| Compound | Energy gap (eV) |
|---|---|
| Th₃As₄ | 0.43 |
| ThS | 0 |
| Th₃Al₂ | 0 |
| ThPt₂B₂C | 0 |